Values from experiment

In the laboratory, Cs3Fe2F9 (P-62c) shows a unit cell of a = 6.34 Å, c = 14.82 Å, 18.5 Å³ per atom. According to lab measurements, Co3SnC12ClO12 (P21/c) has a unit cell of 18.1 Å³ per atom. In the laboratory, Rb2W3SeO12 (P63, hexagonal, layered HTO-related, 293 K) shows a unit cell of a = 7.24 Å, c = 12.11 Å. In the laboratory, C6H3N2 (P21/c, 150 K) shows a unit cell of 11.3 Å³ per atom. According to lab measurements, CsAl3P6O20 (Aea2) has a unit cell of a = 12.17 Å, b = 13.3 Å, c = 10 Å, 13.5 Å³ per atom. In the laboratory, ErFeB4 (Pbam, polycrystal) shows a unit cell of a = 5.88 Å, b = 11.37 Å, c = 3.38 Å. According to lab measurements, BaN6 (P21/m) has a unit cell of a = 5.45 Å, b = 4.4 Å, c = 9.61 Å. In the laboratory, HoFe4Cu3O12 (Im-3, 300 K) shows a unit cell of a = 7.31 Å, 9.8 Å³ per atom. According to lab measurements, BaRuO3 (P63/mmc, 4-layer polytype) has a unit cell of a = 5.73 Å, c = 9.5 Å. In the laboratory, NbCrP (Pnma, orthorhombic TiNiSi-type, Pnma setting, 300 K) shows a unit cell of a = 6.23 Å, b = 3.53 Å, c = 7.38 Å. In the laboratory, C16H14K2N6O5 (C2, 296 K) shows a unit cell of 11.1 Å³ per atom. In the laboratory, FeC6O2N10H8S2 (C2/c, 173 K) shows a unit cell of 12.5 Å³ per atom. In the laboratory, C13H12N2O2 (C2/m, 298 K) shows a unit cell of a = 13.64 Å, b = 10.83 Å, c = 17.02 Å. In the laboratory, Ca3Al2Si3O12 (Ia-3d, 156 K) shows a unit cell of a = 11.84 Å, 10.4 Å³ per atom. In the laboratory, C7H13ClN2O5 (P21/c, 293 K) shows a unit cell of a = 6.67 Å. In the laboratory, Ba0.85Ca0.15Ti0.9Zr0.1O3 (P4mm, tetragonal perovskite) shows a unit cell of a = 4 Å, c = 4.02 Å.